Bi2BrIO2 (Eg = 1.86 eV) is a semiconductor. The accepted value for the band gap of C4H8N2O3 is 4.95 eV. CaTa4O11 is a wide-gap material with a band gap of 4.4 eV. Another example is Pb2NbO2(SeO3)2Cl, with a band gap of around 3.67 eV. With a band gap of around 1.26 eV, Eu4O4Se3 is a semiconductor. AgIO3 is characterized by a band gap of approximately 3.4 eV.